Vanadium-gallium (V₃Ga) is a metal, with no bandgap.

The bandgap is 4.36 eV in Ga1.8In0.2O3, against 2.55 eV in Ga₄SnSe₇.

What is the bandgap of KGaSnS₄? It is 2.1 eV.

For PbGa₄S₇, Eg = 3.08 eV.

The bandgap in Tb₄GaSbS₉ amounts to approximately 2.44 eV.

Consider gallium(III) sulfide, which has a bandgap of about 2.84 eV.

With a bandgap of around 1.65 eV, CuGa0.95In0.05Se2 is a semiconductor.

Consider lutetium gallium garnet (Lu₃Ga₅O₁₂), which has a bandgap of about 5.53 eV.

The accepted value for the bandgap of GaS0.37Se0.63 is 2.24 eV.